KHgC₄ is a metal ($E_g$ = 0 eV). NbC is metallic, so its band gap is 0 eV. For V₂GeC, the band gap is zero. Another example is B4.3C, with a band gap of about 2.09 eV.